Li0.95Zn0.05Ge1.95Ga0.05N3 has a band gap of approximately 3.81 eV. UGa2 is a metal (Eg = 0 eV). The conduction band of LiGaGe2Se6 lies approximately 2.64 eV above its valence band. PbGa4S7 has a wider band gap (3.08 eV) than Bi2Ga4O9 (2.75 eV). The band gap of Li0.1Zn0.9Ge1.1Ga0.9N3 is 3.1 eV.